Experimental results

Experiments find that SmFe0.5Cr0.5O3 (Pnma, orthorhombic perovskite, Pnma setting) has a unit cell of a = 5.524 Å, b = 7.659 Å, c = 5.376 Å.

Experiment gives C10H8N2Se (P-1, 291 K) a unit cell of 11.11 Å³ per atom.

Experiments find that NaH16C6S2NO3 (C2/c, 120 K) has a unit cell of 9.63 Å³ per atom.

Experiments find that CdSnAs2 (I-42d, powder, chalcopyrite) has a unit cell of a = 6.099 Å, c = 11.926 Å.

Experiment gives NiFe2O4 (Fd-3m) a unit cell of a = 8.36 Å.

Experiments find that La4Mn2As5 (P-3m1, 295 K) has a unit cell of a = 4.327 Å, c = 17.792 Å.

Experiment gives C11H12FIN4O3 (P1, 293 K) a unit cell of a = 5.26 Å, b = 7.157 Å, c = 9.013 Å.

Experiment gives Ba4I6O (P63mc, 150 K) a unit cell of a = 10.838 Å, c = 8.41 Å, 38.89 Å³ per atom.

Experiment gives TbRuAsO (P4/nmm) a unit cell of c = 8.078 Å.

Experiment gives USb2 (P4/nmm, powder, tetragonal anti-Cu2Sb type, 300 K) a unit cell of a = 4.29 Å, c = 8.76 Å.

Experiment gives YbPS4 (I41/acd) a unit cell of a = 10.664 Å, c = 18.989 Å, 22.49 Å³ per atom.

Experiments find that C8H11ClOPtS (P-1, 293 K) has a unit cell of 11.32 Å³ per atom.